Band gap
- Na2KSb: 1.0 eV
- NaAlSi: 0 eV
- sodium iodide (NaI): 5.9 eV
- Rb3Na(MoO4)2: 4.84 eV